| Material | $E_g$ (eV) |
|---|---|
| MgY₆Si₂S₁₄ | 2.26 |
| YV₂Al₂₀ | 0 |
| Y₂S₃ | 2.58 |
| Cu₃YS₃ | 1.78 |